In6S7 is a semiconductor with a bandgap of 0.64 eV.

For U2Pt2In, the bandgap is zero.

HgIn2S4 is a semiconductor. Its bandgap is about 2.0 eV.

What is the bandgap of InP? It is about 1.35 eV.